Reported measurements

compound, source, unit cell
Cd0.8Na0.2VO3 (Pnma), experimental, "a = 5.321 Å, b = 7.503 Å, c = 5.259 Å"
K2TeBr4.2I1.8 (P21/c), experimental, "a = 7.68 Å, b = 7.78 Å, c = 13.33 Å"